Experimental results

V (Im-3m, film, 100 nm, 400 K): Out-of-plane lattice expansion per unit H/V atomic ratio for dilute interstitial hydrogen (tetrahedral sites, below about 0.07 H/V) in a 100 nm V(001) film clamped in plane by its substrate, at 400 K; positive means expansion | experimental | value 0.1189 relative change in d002 per unit H/V ratio